Nickel phosphorus triselenide has an energy gap of approximately 1.2 eV. It takes 0.46 eV to lift an electron across the energy gap of zirconium nickel stannide. Nickel fluoride (NiF2) has an energy gap of approximately 9.0 eV. Strontium nickel tungstate (Sr2NiWO6) is characterized by an energy gap of 3.17 eV. For Ni2SnU2, the energy gap is zero. The conduction band of Sr2Ni0.4Zn0.6TeO6 lies 3.86 eV above its valence band. For Cu0.9Ni0.1, the energy gap is zero. Trinickel tetraselenide is metallic, so its energy gap is 0 eV. NiTa3S6 has an energy gap of 0 eV. It is a metal. The energy gap in U3Ni3Sb4 amounts to about 0.27 eV.